Energy gap
- InCuSnS4: 1.52 eV
- NaIn5S8: 2.4 eV
- Ga0.938In0.062As0.059Sb0.941: 0.64 eV
- Li2In2SiSe6: 2.54 eV
- YbIn5Co: 0 eV
- InTe: 0.22 eV